Measured properties

## LiH (Fm-3m, relative to tetramethylsilane, by solid-state NMR, on a commercial sample of 95% purity, for H)
Lab-measured results
NMR chemical shift: 3 ppm

## SrCO3 (Pnma, give or take 5, relative to aqueous SrCl₂, by strontium-87 NMR, on a powder, for Sr)
Lab-measured results
NMR chemical shift: 1 ppm